The band gap is 0.5 eV for LuFe₂O₄ and 3.8 eV for Gd₂TiZnO₆.